Reported measurements

compound & method & unit cell \\
\hline
CuSeO3 (P21/c) & experiment & 13.4 Å³ per atom \\
Ag2HgS2 (P21/c) & experiment & a = 4.04 Å, b = 8.01 Å, c = 6.58 Å \\
Cr2B (I4/mcm) & experiment & a = 5.18 Å, c = 4.32 Å, 9.7 Å³ per atom \\
KScBP2HO9 (P-1, 295 K) & experiment & 12.0 Å³ per atom \\